Band gap
- SrSe: 3.81 eV
- Fe2SiSe4: 0.66 eV
- Dy4O4Se3: 1.32 eV
- Sr3Ge2O4Se3: 2.96 eV
- Pb4SeBr6: 1.6 eV
- GaS0.37Se0.63: 2.24 eV